| Crystal | Bandgap (eV) |
|---|---|
| Cu3O4V | 1.17 |
| YbV2BiO8 | 2.6 |
| Nd2SO2 | 4.28 |
| cobaltous iodate | 3.7 |
| dibismuth trimolybdenum dodecaoxide (Bi2Mo3O12) | 2.88 |
| Sr2WO5 | 4.0 |
| Zn0.9Ga0.1N0.1O0.9 | 2.82 |
| Sr3Ge2O4Se3 | 2.96 |
| indium gallium zinc oxide | 3.5 |
| zinc metavanadate (ZnV2O6) | 2.09 |